Gap
- Pb7Sb8S19: 1.4 eV
- In2FeS3.6Se0.4: 1.33 eV
- EuFBiS2: 0 eV
- LaS: 0 eV
- Tl2GeS3: 2.3 eV
- RbCu2VS4: 1.45 eV